{"formula": "YNiSn (Pnma, against CaSnO₃, at 78 K, by ¹¹⁹Sn Mössbauer spectroscopy, on a polycrystal, for Sn)", "source": "lab-measured", "isomer shift [mm/s]": 1.8}
{"formula": "FeAsS (P21/c, against α-iron, by Mössbauer spectroscopy, on a natural mineral, for Fe)", "source": "lab-measured", "isomer shift [mm/s]": 0.24}